Arsenic monosulfide (As4S4) is a semiconductor. Its band gap is 2.5 eV.

What is the band gap of In0.91Ga0.09As? It is around 0.47 eV.